Laboratory data

Task: give the experimental result for PPbSe3 (P21/c).
Answer: unit cell a = 6.91 Å, b = 7.66 Å, c = 11.819 Å

Task: give the experimental result for MnCo1.75Ir0.25Si (Fm-3m).
Answer: unit cell a = 5.711 Å

Task: give the experimental result for CuH6SO7 (Cc, 100 K).
Answer: unit cell 8.83 Å³ per atom

Q: What unit cell has been measured for RuAsS (P21/c, powder)?
A: a = 5.945 Å, b = 5.92 Å, c = 6.025 Å.

Q: What unit cell has been measured for Si3N4 (P63/m, 200 K)?
A: a = 7.601 Å, c = 2.906 Å, 10.39 Å³ per atom.

Q: What unit cell has been measured for VH4C4O6F (P21/c, 295 K)?
A: 10.15 Å³ per atom.

Q: What unit cell has been measured for SnBi2Te4 (R-3m, powder)?
A: c = 41.82 Å.

Q: What unit cell has been measured for C3H5N9O12 (P21, 296 K)?
A: 10.42 Å³ per atom.

Q: What unit cell has been measured for CaB2H12O10 (P2/c)?
A: 8.27 Å³ per atom.

Task: give the experimental result for Rb2NaBiF6 (Fm-3m).
Answer: unit cell a = 9.003 Å, 18.24 Å³ per atom

Task: give the experimental result for Ba2BS6 (P21/c, 296 K).
Answer: unit cell 25.32 Å³ per atom

Task: give the experimental result for C6H4ON2Cl2 (C2/c, 298 K).
Answer: unit cell 12.30 Å³ per atom

Q: What unit cell has been measured for Sb2Se3 (Pnma, powder, orthorhombic, Pnma setting, 40 K)?
A: a = 11.741 Å, b = 3.962 Å, c = 11.585 Å.

Task: give the experimental result for PbS0.42Se0.58 (Fm-3m).
Answer: unit cell a = 6.045 Å

Q: What unit cell has been measured for Bi2Te1.8199S1.1192I0.02 (R-3m)?
A: c = 29.649 Å.

Task: give the experimental result for VIr3 (Pm-3m).
Answer: unit cell a = 3.812 Å, 13.85 Å³ per atom